Forbidden gap
- Cd2NF: 2.48 eV
- Sr2CdGe2OS6: 3.13 eV
- ZnCd2Se3: 1.99 eV
- SrCdSnS4: 2.05 eV